Take the band gap of MnC₂(SN)₂ to be 4.2 eV.

FeC₂(SN)₂ is a wide-gap material with a band gap of about 3.2 eV.

Ca₅As₂(NH)₂ has a 2.01 eV band gap.

LaZrO₂N is characterized by a band gap of 2.8 eV.

It takes 1.55 eV to lift an electron across the band gap of tricalcium dinitride.

The band gap of lanthanum tantalum oxynitride (LaTaON₂) is approximately 2.0 eV.